Experimental results

ReB2 (P63/mmc, powder, 298 K): Initial change of lattice constant a per GPa of hydrostatic pressure, da/dP (negative means contraction): linear term of a quadratic fit over 0 to 41.8 GPa at 25 degC, with a = 2.903 A at zero pressure by measurement -> value -0.0034 A/GPa
SiO2 (P42/mnm): Slope dc/dP of the c lattice constant of stishovite, from a linear fit up to about 60 GPa at room temperature, with c0 = 2.6654 A (negative means the axis shortens) by measurement -> value -0.001581 A/GPa